Laboratory data

As measured, Cr2Te3 (P-31c, powder, trigonal, 300 K) is found to have a unit cell of a = 6.8 Å, c = 12.11 Å.